Laboratory data

Measurements on FeAgS2 (I-42d) yield a unit cell of a = 5.66 Å, c = 10.3 Å, 20.6 Å³ per atom.
By experiment, one obtains for CeSnRh (P-62m, powder) a unit cell of a = 7.46 Å, c = 4.09 Å.